Eu(ZnAs)2 is characterized by a forbidden gap of 1.12 eV.

V2AsC has a forbidden gap of 0 eV. It is a metal.

GaAs0.25Sb0.75's forbidden gap is 0.68 eV.

With a forbidden gap of 2.41 eV, Hg3AsS4Cl is a semiconductor.

The forbidden gap of AsHfOs is 0 eV, as it is metallic.

With a forbidden gap of around 0.7 eV, ZnSnAs2 is a semiconductor.